For CuSbS2, the band gap is around 1.5 eV. Cu0.75Ag0.2InTe2 is a semiconductor. Its band gap is 0.93 eV. Eg(CuBr) = 2.99 eV. CuNbO3 (monoclinic) is a semiconductor whose band gap is about 2.0 eV.